Fe10Ti10O35 possesses a band gap of about 2.5 eV. The conduction band of Sb2PbO6 lies 3.54 eV above its valence band. Copper(II) niobate is a semiconductor whose band gap is about 1.9 eV. The band gap in Co0.6Zn0.4Fe2O4 amounts to around 1.32 eV.